| Compound | Eg (eV) |
|---|---|
| Fe₃C | 0 |
| PbCO₃ | 4.4 |
| H₄Pb₃C₄Br₄O₄ | 3.71 |
| C₂ReW | 0 |